ZnAg has no forbidden gap: it is a metal. It takes 2.12 eV to lift an electron across the forbidden gap of CsZnLaTe3. It takes around 1.28 eV to lift an electron across the forbidden gap of ZnCr2Se4. BaZnBO3F is an insulator. Its forbidden gap is 5.56 eV. ZnCu1.6Ag0.4SnSe4 is a semiconductor with a forbidden gap of around 0.95 eV. The accepted value for the forbidden gap of ZnF2 is approximately 7.0 eV. Take the forbidden gap of MgZn3Te4 to be 2.4 eV. ZnGeP2 is known to have a forbidden gap of 2.2 eV. BaSrZnWO6 (E_g = 3.5 eV) is a wide-gap material. LaZn11 is a metal (E_g = 0 eV).